Ca3GeO exhibits a bandgap of 0.8 eV. For BGGS (BaGa2GeS6), the bandgap is 3.26 eV.